Some typical values of the band-gap energy are 11.5 eV for NaF, 4.5 eV for NaYbO2, 3.46 eV for Na0.5Bi2.5Nb2O9, 0 eV for Na3Cu4S4, 4.95 eV for NaH3(SeO3)2 and 0 eV for Na2MgPb.